For BaSiN₂, the band gap is around 4.1 eV. Barium metal (Ba) has no band gap: it is a metal. For BaAu₂S₂, E_g = 2.49 eV. What is the band gap of Ba₃N? It has none, as it is a metal. With a band gap of approximately 3.9 eV, Ba₅Ta₄O₁₅ is a wide-gap material. The conduction band of barium magnesium tetrafluoride (BaMgF₄) lies 9.5 eV above its valence band. The valence and conduction bands of BaZr0.84Fe0.16O3 are separated by around 3.0 eV. Another example is BaTa₂V₂O₁₁, with a band gap of 2.36 eV. Ba₃GeTeS₄'s band gap is 2.5 eV. Barium molybdate (BaMoO₄) is characterized by a band gap of 4.43 eV.